Laboratory data

## Cs2CoBr4 (Pnma, orthorhombic, 0.1 K)
Experimental results
magnetic order: antiferromagnetic

## RuGe (P213, by magnetic susceptibility, on a single crystal)
Experimental results
magnetic order: none

## ErInPt (P-62m, at low temperature)
Experimental results
magnetic order: ferromagnetic

## Al4CeCo (Pmma, of the Ce moments, by neutron diffraction, at low temperature, for Ce)
Experimental results
magnetic order: antiferromagnetic